Experimental results

formula, source, unit cell
"TiP2O10 (P21, 298 K)", experimental, 14.65 Å³ per atom
"Cs2CaAg2H4C6S6N6O2 (P21/c, 293 K)", experimental, 20.02 Å³ per atom
NbTlB2O6 (Pna21), experimental, "a = 7.82 Å, b = 7.4 Å, c = 9.46 Å, 13.69 Å³ per atom"
"LaSe (Fm-3m, powder, NaCl type (B1))", experimental, a = 6.067 Å
"CaFeAsF (P4/nmm, powder, tetragonal 1111 (ZrCuSiAs type), 300 K)", experimental, c = 8.595 Å
KLiNd2Mo4O16 (C2/c), experimental, 13.83 Å³ per atom
"Sm4Br6O (P63mc, 293 K)", experimental, a = 9.859 Å
Cs2PtCl6 (Fm-3m), experimental, "a = 10.192 Å, 29.41 Å³ per atom"
La2CuO4 (Cmce), experimental, "a = 5.37 Å, b = 13.15 Å, c = 5.406 Å, 13.63 Å³ per atom"
Ca2S2O9 (P31), experimental, "a = 6.931 Å, c = 12.736 Å, 13.59 Å³ per atom"
"Sr2IN (R-3m, 150 K)", experimental, "a = 4.005 Å, c = 23.055 Å, 26.69 Å³ per atom"
CeNbO4 (C2/c), experimental, 13.52 Å³ per atom
UCl2O (Pbam), experimental, "a = 15.25 Å, b = 17.8 Å, c = 3.996 Å, 22.60 Å³ per atom"
CuPd (Fm-3m), experimental, a = 3.76 Å
"B6H9C2 (C2/c, 296 K)", experimental, 9.13 Å³ per atom
VRu (P4/mmm), experimental, "a = 2.944 Å, c = 3.126 Å, 13.55 Å³ per atom"
Mn2ZnO4 (I41/amd), experimental, "a = 5.722 Å, c = 9.236 Å, 10.80 Å³ per atom"
"Sr4Li2B12O23 (P21/c, 296 K)", experimental, 10.04 Å³ per atom
Mo2Cl8O (P2/c), experimental, 24.98 Å³ per atom
Mn2O3 (Ia-3), experimental, "a = 9.408 Å, 10.41 Å³ per atom"
Al2ZnO4 (Fd-3m), experimental, "a = 8.085 Å, 9.44 Å³ per atom"
"Sm3GaFeS7 (P63, 293 K)", experimental, "a = 9.788 Å, c = 6.099 Å"
KRb2RhF6 (Fm-3m), experimental, "a = 8.876 Å, 17.48 Å³ per atom"
"C12H24Br2EuO6 (R3, 213 K)", experimental, "a = 11.93 Å, c = 11.925 Å, 10.89 Å³ per atom"